What is the band gap of Hf3Ge2? It has none, as it is a metal.

GeFe2O4 ($E_g$ = 2.3 eV) is a semiconductor.

Cadmium thiogermanate has a 2.52 eV band gap.

It takes 2.38 eV to lift an electron across the band gap of TlInGe2Se6.

For BaCu2Ge0.3Sn0.7Se4, the band gap is 1.57 eV.

How wide is the band gap in Cu2SrGeS4? It's around 2.8 eV.